Nickel chromite (NiCr₂O₄) possesses a forbidden gap of around 1.8 eV. Antimony tetroxide is characterized by a forbidden gap of about 3.26 eV. What is the forbidden gap of GaInO₃? It is about 3.3 eV. Consider Li₂MnO₃, which has a forbidden gap of approximately 2.17 eV. The forbidden gap of NiAg₂O₂ is 0 eV, as it is metallic. BaSn(PO₄)₂ possesses a forbidden gap of 3.65 eV.